Some typical values of the band-gap energy are 1.93 eV for EuErCuS₃, 2.38 eV for MgDy₂S₄, 1.5 eV for CuSbS₂, 2.2 eV for CsCuS₆, 1.32 eV for Pb₅Sb₄S₁₁, 1.44 eV for RbCuZrS₃, 0.88 eV for HfS1.81Te0.19, 1.26 eV for Cu2GeS1.2Se1.8, 2.25 eV for CsSbS₆ and 0.7 eV for NaSn0.5Mn0.5S2.